CeNi₉Si₄ is a metal, with no band gap. Ca₂Al₃Si₄ is a metal (Eg = 0 eV). Mg2Ge0.4Si0.6 (Eg = 0.75 eV) is a semiconductor. Triuranium silicide is a metallic conductor, and has no band gap. Rh₄Sc₅Si₁₀ is a metal (Eg = 0 eV). Dicalcium silicide and Tl₄SiSe₄ have band gaps of 0.9 and 1.7 eV, respectively. For CeRhSi₃, the band gap is zero. KYbSiS₄ has a band gap of around 2.34 eV. Ag₂SrSiS₄ (Eg = 2.08 eV) is a semiconductor.